Some typical values of the band-gap energy are 0.35 eV for cobalt diarsenide (CoAs2), 0 eV for cobalt disulfide (CoS2), 0 eV for U3Sb4Co3 and 1.7 eV for bismuth cobaltate (BiCoO3).